Another example is Mg2Ge0.6Si0.4, with an energy gap of about 0.75 eV.

How wide is the energy gap in dicalcium silicide (Ca2Si)? It's 0.9 eV.

Consider SiH0.8O0.1Cl0.1, which has an energy gap of 2.53 eV.

CsYSiS4 has a 3.8 eV energy gap.

Si3(BiO3)4 exhibits an energy gap of 4.35 eV.

EuCo2Si2 has an energy gap of 0 eV. It is a metal.